Band gap
- Nd3WO6Cl3: 3.66 eV
- tungsten dichloride dioxide (WO2Cl2): 2.8 eV
- KY(WO4)2: 4.3 eV
- xenon (Xe): 9.3 eV
- yttrium phosphide (YP): 1.0 eV
- Rh3Y: 0 eV
- YVO3: 1.7 eV
- yttrium monosilicide: 0 eV
- KYGeS4: 3.15 eV
- yttrium diboride: 0 eV